BiLi has a band gap of 0 eV. It is a metal. Li₅AlSe₄ is a wide-gap material whose band gap is 3.65 eV. Going from Li₂In₂SiSe₆ to Li₂O, the band gap rises from 2.54 eV to 8.0 eV. For Li₂ZnGeS₄, the band gap is 4.07 eV. The band gap of Li₂BaSiSe₄ is 2.47 eV. Consider LiAlB₁₄, which has a band gap of 1.82 eV. How wide is the band gap in LiNiO₂? It's around 0.4 eV. Take the band gap of Li₂PdO₃ to be around 2.29 eV. How wide is the band gap in Li₄CdSn₂S₇? It's approximately 2.59 eV.